For SnSe0.9Te0.1, the bandgap is about 0.76 eV.

Another example is lanthanum sesquitelluride, with a bandgap of 1.4 eV.

ZnSe0.5Te0.5 is a semiconductor whose bandgap is approximately 2.3 eV.

The bandgap in Cd0.908Zn0.092Te amounts to 1.56 eV.

For In2Mo6Te6, the bandgap is zero.

For Ga2Se0.3Te2.7, E_g = 1.15 eV.

For Tl2SnTe5, the bandgap is 0.25 eV.

BiGaTeO6's bandgap is 3.49 eV.

Mn(BiTe2)2 possesses a bandgap of approximately 0.17 eV.

With a bandgap of about 3.8 eV, tellurium(IV) oxide (TeO2) is a wide-gap material.